| Material | $E_g$ (eV) |
|---|---|
| FeTa3S6 | 0 |
| TaON (P21/c) | 2.4 |
| Ta4Pd3Te16 | 0 |
| Hg3TaF6 | 0 |